Experimental results

## C12H9N2O6V (P-1, 293 K)
Measured results
unit cell: a = 7.914 Å, b = 12.575 Å, c = 13.405 Å

## Ag3VO4 (C2/c, 100 K)
Measured results
unit cell: a = 10.176 Å, b = 4.978 Å, c = 10.214 Å

## BaMg2Bi2 (P-3m1)
Measured results
unit cell: a = 4.86 Å, c = 8.22 Å, 33.63 Å³ per atom

## YbAgMg (Pnma)
Measured results
unit cell: a = 7.537 Å, b = 4.465 Å, c = 8.872 Å